What is the band gap of Cs3(Sb0.43Bi0.57)2Br9? It is around 2.11 eV. Cs2SnBr4.25Cl1.75's band gap is 3.33 eV.